formula & method & band gap [eV] \\
\hline
BiCuSeO (P4/nmm, powder, tetragonal ZrSiCuAs-type, UV-Vis-NIR diffuse reflectance) & experiment & 0.84 \\
ZnSe (F-43m, free-exciton photoluminescence at room temperature) & experiment & 2.69 \\
NiO (R-3m, film, optical transmittance) & experiment & 3.75 \\
KCl (Fm-3m) & experiment & 8.5 \\
YbNbO4 (C2/c, powder, monoclinic fergusonite, UV-vis diffuse reflectance) & experiment & 4.9 \\
Tl4PbSe3 (P4/ncc, tetragonal, ellipsometry / UV-vis diffuse reflectance) & experiment & 0.34 \\
BeGeN2 (Pmc21, powder, diffuse reflectance) & experiment & 4.9 \\
PtSe2 (P-3m1, few layer, 2 layers, layered 1T, scanning tunneling spectroscopy) & experiment & 0.6 \\
KF (Fm-3m) & experiment & 10.8 \\
RbGdS2 (R-3m, band edge in photoluminescence excitation) & experiment & 3.86 \\
ZnSc2S4 (Fd-3m, powder, diffuse reflectance) & experiment & 2.07 \\
LaBi2ClO4 (P21/c, powder, optical absorption edge) & experiment & 2.79 \\
Al0.2Ga1.8O3 (C2/m, polarised optical transmission at room temperature, along c) & experiment & 4.79 \\
Cu1.97Zn0.98Ge0.09Si0.93Se4 (Pmn21, diffuse reflectance, 295 K) & experiment & 2.04 \\
PbIn6Te10 (P3221, optical) & experiment & 1.08 \\
Tl2CdSnSe4 (I-42m, optical absorption, 300 K) & experiment & 1.32 \\
ZnGeN2 (Pna21, powder) & experiment & 3.42 \\
Zn0.74Mg0.26O (P63mc, 19 nm, wurtzite, optical transmission) & experiment & 3.9 \\
CuAlS2 (I-42d, as the free exciton's energy, at 10 or 77 K, by photoluminescence, on a single crystal) & experiment & 3.55 \\
OsSi2 (Cmce, thermal activation of high-temperature resistivity) & experiment & 1.4 \\
SrTiO3 (Pm-3m, powder, UV-visible absorption onset) & experiment & 3.17 \\
GaN (P63mc, film, optical transmittance, 295 K) & experiment & 3.33 \\
In0.32Ga0.68P (F-43m, photoluminescence peak, 300 K) & experiment & 2.12 \\
Si2Te3 (P-31c, nanostructure, layered hexagonal, reflection spectroscopy, 150 K) & experiment & 2.35 \\